The band-gap energy is 0 eV for CdAg, 1.43 eV for AgMnO2, 2.2 eV for Ag2BaSiS4 and 0 eV for AgMg.